Table 1. Band gap of some solids
Material	$E_g$ (eV)
K2Hg3Ge2S8	2.7
K2CsSb	1.0
K2Hg3Sn2S8	2.4
K2Na2Sn3S8	2.38
KBiO3	2.04
KTaN2	2.5
KPAuSe3	1.93
K0.3MoO3	0.15
K4GeSe4	2.46
KSbP2S6	2.9